Reported measurements

[experimental] FeSi2 (Cmce): hole mass = 0.9 m_e